Laboratory data

InSe (R3m, Hall, 295 K): Factor by which the room-temperature electron Hall mobility of Sn-doped InSe falls as quasi-hydrostatic pressure is raised beyond 12 kbar (towards about 40 kbar), after rising up to 12 kbar; lower end of the reported range of 3 to 5. The authors ascribe the fall to trapping of bulk electrons by a deep donor level, and Si-doped samples show no such strong fall by measurement -> value 3 times lower
ZnTe (F-43m, Hall, 295 K): Factor by which the room-temperature Hall hole mobility of compensated p-type zincblende ZnTe falls as pressure rises from 5 to 7 GPa (it is about 12 cm2/(V s) at ambient pressure and falls only slightly up to 5 GPa; limited by ionised impurities, with the drop attributed to a deep-to-shallow change of the acceptors) by measurement -> value 10 times lower